Table 1. Band gap of some solids
Material	$E_g$ (eV)
BaRu4Sb12	0
Ba3FeS4Cl	1.65